| composition | value [Å^3], measured |
|---|---|
| FeSi (P213, powder, 300 K): Cubic unit-cell volume (4 formula units) at 300 K with 10% of the Fe replaced by Ni; slightly smaller than the 90.2971 Å^3 of undoped FeSi in the same study | 90.255 |